The conduction band of HfS1.6Se0.4 lies 1.73 eV above its valence band.

CsHf0.5W1.5O6 is a wide-gap material whose energy gap is 3.5 eV.

HfNb is metallic, so its energy gap is 0 eV.

How wide is the energy gap in InOOH? It's approximately 3.7 eV.